AlP (F-43m, 300 K): Slope of the direct-gap cathodoluminescence peak of In1-xAlxP with Al fraction x (hv = 1.34 + 2.23x eV), seen for x from 0 to almost 0.5. Positive means the direct gap rises with Al, so it falls as In replaces Al. This is not the indirect gap of Al-rich alloys by measurement -> value 2.23 eV per unit Al fraction x